NaInO2's band gap is 3.9 eV.

Sr3Sc2Cu2S2O5 is a wide-gap material. Its band gap is approximately 3.14 eV.

Ba3Sc2Cu2Se2O5 exhibits a band gap of around 3.09 eV.

The band gap of BiAgOS (1.5 eV) is narrower than that of Ca2CuO3 (1.7 eV).

NaVO3 is a wide-gap material. Its band gap is about 3.1 eV.